silver(I) arsenate
Bandgap: 1.55 eV

AgTlS2
Bandgap: 1.1 eV

silver difluoride
Bandgap: 2.2 eV

Ag6PS5Cl
Bandgap: 2.01 eV